Values from experiment

formula & method & unit cell \\
\hline
GdMgSn (I4/mmm, powder) & experiment & a = 4.406 Å, c = 15.934 Å \\
Ti5.009Ge2.740Al0.251 (P63/mcm) & experiment & a = 7.559 Å, c = 5.229 Å \\
SrAg4Sb2 (R-3m, trigonal CaCu4P2-type, hexagonal setting) & experiment & a = 4.74 Å, c = 25.029 Å \\
NdAgGa (Imma) & experiment & a = 4.624 Å, b = 7.323 Å, c = 7.878 Å \\
Sr0.9La0.1CuO2 (P4/mmm, film) & experiment & a = 3.965 Å, c = 3.412 Å \\
TiNiSi (Pnma, powder) & experiment & c = 7.006 Å \\
Zn3Mo2O9 (P21/m) & experiment & 14.68 Å³ per atom \\
MgEr2Se4 (Fd-3m, powder) & experiment & a = 11.475 Å \\
SmCuSi (P6/mmm) & experiment & c = 3.845 Å \\
KZrCuF7 (Cmcm) & experiment & a = 8.296 Å, b = 12.765 Å, c = 10.116 Å, 13.39 Å³ per atom \\
RbFe2As2 (I4/mmm, tetragonal ThCr2Si2 type, 300 K) & experiment & a = 3.872 Å, c = 14.46 Å \\
Gd3Ni (Pnma) & experiment & a = 6.95 Å, b = 9.68 Å, c = 6.36 Å, 26.74 Å³ per atom \\
Sm2Sn2O7 (Fd-3m, powder, cubic pyrochlore, 5 K) & experiment & a = 10.498 Å \\
Si0.29Ge0.71 (Fd-3m, 295 K) & experiment & a = 5.586 Å \\
CdAs2HF13 (P21/c, 200 K) & experiment & 13.16 Å³ per atom \\
SrMg2 (P63/mmc) & experiment & a = 6.484 Å \\
NaMgF3 (Pnma) & experiment & a = 5.49 Å, b = 7.668 Å, c = 5.362 Å, 11.29 Å³ per atom \\
Fe0.657Co0.339Al0.004 (Im-3m, 295 K) & experiment & a = 2.862 Å \\
Rb4V6Te3O24 (R-3c, 296 K) & experiment & a = 9.84 Å, c = 43.012 Å, 16.25 Å³ per atom \\
Sm1.95Ca0.05Zr2O6.975 (Fd-3m, doped, pyrochlore, 295 K) & experiment & a = 10.592 Å \\
ZrSO (P213, 295 K) & experiment & a = 5.701 Å \\
CeAgAs2 (Pbcm, orthorhombic HfCuSi2 derivative, Pbcm setting, 300 K) & experiment & a = 5.78 Å, b = 21.042 Å, c = 5.768 Å \\
KUH3SO8 (P21/c) & experiment & 12.28 Å³ per atom \\
H5C3SO2F5 (P21/c, 290 K) & experiment & 10.64 Å³ per atom \\